Laboratory data

## TiN (Fm-3m, ceramic, fcc rocksalt)
Measured results
unit cell: a = 4.242 Å

## Al (Fm-3m)
Measured results
unit cell: a = 4.05 Å, 16.60 Å³ per atom

## SmSiRu (P4/nmm)
Measured results
unit cell: a = 4.183 Å, c = 6.686 Å, 19.50 Å³ per atom

## HoTeClO3 (Pnma)
Measured results
unit cell: a = 7.303 Å, b = 6.965 Å, c = 9.052 Å, 19.18 Å³ per atom

## GeH9C2NO (Pnma, 153 K)
Measured results
unit cell: a = 8.128 Å, b = 9.704 Å, c = 7.072 Å, 9.96 Å³ per atom

## BaHBr (P4/nmm, powder)
Measured results
unit cell: a = 4.532 Å

## K2CaAs2O7 (P21/c)
Measured results
unit cell: 15.85 Å³ per atom

## Lu2C3 (I-43d)
Measured results
unit cell: a = 8.035 Å

## La1.25Ba1.75Cu3O7.1 (P4/mmm, powder, tetragonal 123-type cuprate)
Measured results
unit cell: a = 3.915 Å

## La3PSe3 (I-43d)
Measured results
unit cell: a = 9.014 Å

## Mg3V1.96Nb0.04O8 (Cmce, 298 K)
Measured results
unit cell: a = 6.064 Å, b = 11.45 Å, c = 8.318 Å

## Mg0.7Co0.3Ta2O6 (P42/mnm, 300 K)
Measured results
unit cell: a = 4.721 Å, c = 9.194 Å

## LiCu2BP2H2O10 (P212121, 296 K)
Measured results
unit cell: a = 5.319 Å, b = 7.935 Å, c = 17.464 Å, 10.24 Å³ per atom

## Gd3Al2Ni6 (Im-3m)
Measured results
unit cell: a = 8.974 Å, 16.43 Å³ per atom

## UTeP (I4/mmm)
Measured results
unit cell: a = 4.1 Å, c = 17.026 Å, 23.85 Å³ per atom

## Na3MgP2HO8 (P-1, 293 K)
Measured results
unit cell: 10.91 Å³ per atom

## NaNbO3 (Pbcm)
Measured results
unit cell: a = 5.503 Å, b = 5.568 Å, c = 15.516 Å, 11.88 Å³ per atom

## Bi6Te10Pb (R-3m)
Measured results
unit cell: a = 4.403 Å, c = 102.54 Å, 33.75 Å³ per atom

## SrAl4 (I4/mmm)
Measured results
unit cell: a = 4.461 Å, c = 11.209 Å

## K2Cu3S3O13 (C2/c, 293 K)
Measured results
unit cell: 14.38 Å³ per atom

## RbSb2 (C2/m)
Measured results
unit cell: a = 14.03 Å, b = 4.14 Å, c = 8.557 Å

## BaH2O2 (P21/c, 50 K)
Measured results
unit cell: 12.36 Å³ per atom

## Zn3Sb4O6F6 (I-43m, 293 K)
Measured results
unit cell: a = 8.129 Å, 14.14 Å³ per atom

## BaCdSbF (P4/nmm, 200 K)
Measured results
unit cell: a = 4.579 Å, c = 9.74 Å, 25.53 Å³ per atom